composition	value (experimental) [tetrahedral-site occupancy per Ga atom in the formula unit]
Al2CoO4 (Fd-3m, powder): Fraction of the tetrahedral (Co) sites that Ga occupies, per unit x, in CoAl2-xGaxO4 with x up to 0.8: the occupancy rises as 0.56x, so 56% of the Ga sits on the tetrahedral Co site and the rest on the octahedral Al site. The Ga was added in place of Al, not of Co, so the displaced Co stays in the crystal on octahedral sites	0.56